Table 7. Forbidden gap of some solids
Material	E_g (eV)
AgGaSe2	1.8
GaSe0.7Te0.3	1.79
GaAs0.2Sb0.8	0.68
InGaS3	2.73
CsGaSnS4	3.02
Al0.4Ga0.6Sb	1.16